Table 8. Bandgap of some solids
Material	E_g (eV)
MoSe2	1.1
Cu2ZnSnS0.92Se3.08	1.19